When C4H9N7 (P21/m, 273.15 K) is measured, the unit cell is a = 7.004 Å, b = 7.018 Å, c = 7.719 Å.
Researchers measured MoH8C6N4O5 (P21/c, 173 K) and found that its unit cell is 10.92 Å³ per atom.
Researchers measured NbPO5 (Pna21) and found that its unit cell is a = 11.287 Å, b = 6.63 Å, c = 5.287 Å, 14.13 Å³ per atom.
When Yb2CrFeO6 (Pnma, 300 K) is measured, the unit cell is a = 5.537 Å, b = 7.532 Å, c = 5.217 Å.
Researchers measured Mn2.703Fe0.297O4 (I41/amd, 10 K) and found that its unit cell is a = 5.778 Å, c = 9.268 Å.
Researchers measured LaTaTiO6 (Pnma, 293 K) and found that its unit cell is a = 10.94 Å, b = 7.58 Å, c = 5.46 Å.
When Sr3TiMnO7 (I4/mmm, powder) is measured, the unit cell is a = 3.848 Å, c = 20.202 Å.
When EuTl2 (P63/mmc, powder) is measured, the unit cell is a = 5.035 Å, c = 7.964 Å.
When TaCoB2 (Pnma) is measured, the unit cell is a = 6.007 Å.
When Li2Cu0.925Fe0.05O2 (Immm, 295 K) is measured, the unit cell is a = 3.657 Å, b = 2.858 Å, c = 9.38 Å.
Researchers measured YbAu3Al7 (R-3c, 293 K) and found that its unit cell is a = 8.027 Å.
When Pb3CdNb2O9 (Pm-3m, powder, cubic perovskite (average structure), 300 K) is measured, the unit cell is a = 4.139 Å.
When SrPd2P2 (I4/mmm, powder) is measured, the unit cell is a = 4.234 Å, c = 9.691 Å.
Researchers measured C12H6N2O2S2 (P21/c, 171 K) and found that its unit cell is a = 8.236 Å.
Researchers measured ZrSiO4 (I41/amd) and found that its unit cell is a = 6.633 Å, c = 5.986 Å, 10.97 Å³ per atom.
When NdCd3 (Fm-3m, powder) is measured, the unit cell is a = 7.169 Å.